Measured properties

## NaCN (Pmmn): Lowest NaCN fraction on the Na-rich side of NaCN-KCN mixed crystals at which antiferroelectric CN order is still detected on cooling (up to 14% of Na replaced by K); with more K the CN orientations freeze into a glass
Measured results
value: 0.86 mole fraction of NaCN